The band gap in B (β-rhombohedral) amounts to 1.56 eV.

The valence and conduction bands of Fe2B2O5 are separated by 3.6 eV.

The band gap of Cr2B is 0 eV, as it is metallic.

UB12 is a metal ($E_g$ = 0 eV).

For YRu2B2C, the band gap is zero.

The band gap of Ru7B3 is 0 eV, as it is metallic.

The accepted value for the band gap of BaBiBS4 is around 2.34 eV.

The band gap of OsB2 is 0 eV, as it is metallic.

What is the band gap of WB2? It has none, as it is a metal.

(K3I)SmB12(GaS4)3 is known to have a band gap of 2.35 eV.